Some typical values of the band gap are 0.72 eV for Ga0.5In0.5As, 1.45 eV for silicon monoarsenide (SiAs), 0 eV for Rb2Cr3As3 and 0.62 eV for Ga0.917In0.083As0.079Sb0.921.